AuAl has no band gap: it is a metal.

E_g(AuIn5Te8) = 0.77 eV.

LuAu is a metallic conductor, and has no band gap.

It takes approximately 2.37 eV to lift an electron across the band gap of RbAuCl4.

The band gap of UAuCu4 is 0 eV, as it is metallic.

How wide is the band gap in Cs2Au2I6? It's 1.31 eV.

Au2Bi is a metal, with no band gap.

Rb2Au2I6 possesses a band gap of 1.11 eV.

AuTeI is a semiconductor whose band gap is 0.9 eV.

AuSb2 is metallic, so its band gap is 0 eV.